| Crystal | E_g (eV) |
|---|---|
| magnesium monoxide (MgO) | 7.8 |
| LiMgP | 2.43 |
| manganese orthotellurate (Mn₃TeO₆) | 2.6 |
| Cu₂MnAl | 0 |